Nb2P5 has a bandgap of 0 eV. It is a metal.

For Nb3Be2, the bandgap is zero.

Eg(MgNb2O6) = 4.2 eV.

K4Nb6O17 exhibits a bandgap of 3.3 eV.